Table 1. Band-gap energy of some solids
Material	Eg (eV)
NaZrCuSe3	1.0
Ba2YInSe5	2.31
Cs2HgSe2	2.9
HfS0.51Se1.49	1.35